LaVO₄'s band gap is approximately 3.5 eV.

The valence and conduction bands of KCuLa₂S₆ are separated by around 2.4 eV.

What is the band gap of AlLa₃? It has none, as it is a metal.

Ge₂Ir₂La is a metal, with no band gap.

The band gap of LaLuO₃ is 5.6 eV.

La₃Ru₈B₆ is a metal (E_g = 0 eV).